Experimental results

- LiF (Fm-3m): Transverse electrostriction coefficient M12 of LiF at fixed voltage: half the derivative of the absolute low-frequency permittivity along a cube axis with respect to uniaxial stress along a perpendicular cube axis. Tension is positive, so the negative value means tension lowers the permittivity across the stress: value (lab-measured) -1730 pm^2/V^2
- MgO (Fm-3m): Longitudinal electrostrictive coefficient M11 (strain per squared field along a cube axis), thermodynamically equal to eps0/2 times the slope of the static relative permittivity along that axis with uniaxial, not biaxial, stress along it, tension positive. Positive means tension raises the permittivity: value (lab-measured) 2020 pm^2/V^2